TeI (α) exhibits a band gap of 1.32 eV.

For KI, the band gap is about 6.2 eV.

The valence and conduction bands of Cs4PbI6 are separated by around 3.38 eV.

For BiSeI, E_g = 1.32 eV.

Another example is Cs3Bi2Br4.44I4.56, with a band gap of 2.13 eV.

E_g(Ga(IO3)3) = 3.94 eV.

What is the band gap of Rb2Au2I6? It is about 1.11 eV.

C5H6IN3O2 has a 2.53 eV band gap.

The accepted value for the band gap of C24H66N6O3Bi3I17 is about 1.59 eV.

For SbI3(S8)3, E_g = 2.52 eV.